C8H6Cl2N2 has a 3.8 eV band gap.

Trimagnesium dinitride (Mg3N2) (E_g = 2.8 eV) is a semiconductor.